Laboratory data

When SrSm2Al2O7 (I4/mmm) is measured, the unit cell is a = 3.72 Å, c = 19.88 Å.
Researchers measured NaMn6Al3H42S2O38 (R-3) and found that its unit cell is a = 9.51 Å, c = 33.07 Å, 9.4 Å³ per atom.